composition, source, superconducting temperature [K]
"In5Bi3 (I4/mcm, on a single crystal)", measured, 4.1
"YSi3Ni (Cmmm, by magnetisation, heat capacity and resistivity, on single crystals)", measured, 1.36
"BaPt4Ge12 (Im-3, from the heat capacity, on a polycrystal)", measured, 5.35
"LuPd2Sn (Fm-3m, by transport measurements)", measured, 3.05
AsFeO3Sr2V (P4/nmm), measured, 37.2
Nb3Sb (Pm-3n), measured, 0.2
"TaSnS2 (P63/mmc, by electrical resistivity, on a single crystal)", measured, 3
NbNi2Sn (Fm-3m), measured, 3.4
Am (P63/mmc), measured, 0.79
"LaAgSb2 (P4/nmm, within the charge-density-wave state, by relaxation calorimetry, on a single crystal)", measured, 0.27
"RbBi2 (Fd-3m, by magnetic susceptibility, on a polycrystal)", measured, 4.15
Al6Re (Cmcm), measured, 0.7
"Te2Pd (P-3m1, by heat capacity, on a single crystal)", measured, 1.72
"CaAlSi (P63/mmc, roughly, by zero-field-cooled magnetisation, on an arc-melted sample)", measured, 7.8
"SrIr2 (Fd-3m, by heat capacity, on a polycrystal)", measured, 6.07
LaNiAsO (P4/nmm), measured, 2.7
"LuOs3B2 (P6/mmm, by resistivity, on a polycrystal)", measured, 4.63
"Li2Pd3B (P4332, roughly, by ac susceptibility, on a powder)", measured, 7.1
UAl3Ni2 (P6/mmm), measured, 1.06
"Am (Fm-3m, in the fcc phase kept by quenching)", measured, 1
W (Im-3m), measured, 0.015
"LiGa2Ir (Fm-3m, by heat capacity, on a polycrystal)", measured, 2.94
LaC2 (I4/mmm), measured, 1.6
"CaPtSi3 (I4mm, from the heat capacity's onset, on a polycrystal with impurity phases)", measured, 2.3
"ZrRuP (P-62m, the onset, at 1% of the transition, by ac magnetic susceptibility, on an arc-melted and annealed polycrystal)", measured, 13.02
AuSb2 (Pa-3), measured, 0.58
"Ti3Sb (Pm-3n, from the magnetic susceptibility, on a polycrystal)", measured, 6.7
NbN (Fm-3m), measured, 17.3
"LaRhGe3 (I4mm, by heat capacity, on a single crystal)", measured, 0.39